The band gap of Cu(NCS)2 is about 1.3 eV.

The valence and conduction bands of SrCu2O2 are separated by 3.3 eV.

ScCuCa0.01O2 (Eg = 3.91 eV) is a wide-gap material.

The conduction band of CuGaSSe lies 2.08 eV above its valence band.

LiCu3TiSe4 is a semiconductor with a band gap of about 1.86 eV.

It takes 0.52 eV to lift an electron across the band gap of CuAuSe4.

Consider CuSbSe2, which has a band gap of 1.1 eV.

CuAlGeSe4's band gap is 2.25 eV.

CuSSe is metallic, so its band gap is 0 eV.

How wide is the band gap in NaCu5S3? It's about 0.49 eV.